Sn7Ru3 is a metal, with no gap.

RuS1.92's gap is about 1.29 eV.

URuAl has no gap: it is a metal.

It takes 1.9 eV to lift an electron across the gap of Si4P4Ru.

For RuS1.90, E_g = 1.25 eV.

For RuP4, the gap is about 0.38 eV.

Take the gap of RuSi0.5Ge0.5 to be around 0.2 eV.

RuTi has no gap: it is a metal.

What is the gap of RuTe2? It is 0.25 eV.

The gap of CeRuSi3 is 0 eV, as it is metallic.